Laboratory data

## Fe3Ge (Pm-3m): Approximate saturation magnetization per gram of ferromagnetic (all Fe spins parallel) cubic L1_2 Fe3Ge; measurement temperature not stated
Measured results
value: 150 emu/g